Values from experiment

composition, source, Vickers hardness [GPa]
"CuS (P63/mmc, load 0.98 N)", lab-measured, 1.26
"B (R-3m, polycrystal, 97% dense, load 9.8 N)", lab-measured, 26.71
"Pt0.025Mo0.975 (Im-3m, load 9.81 N, 300 K)", lab-measured, 4.67
"Ag3SbS3 (R3c, load 0.196 N)", lab-measured, 1.29
"CeMn2Si2 (I4/mmm, (001) face, load 0.49 N)", lab-measured, 5.8
"Ge3N4 (Fd-3m, load 5 N)", lab-measured, 25
"Cr2N (P-31m, polycrystal, load 9.81 N)", lab-measured, 12.5
"MgSiN2 (Pna21, polycrystal)", lab-measured, 15